{"formula": "C24H20BCs (I-42m, 100 K)", "source": "experimental", "unit cell": "a = 11.165 Å, c = 8.335 Å, 11.29 Å³ per atom"}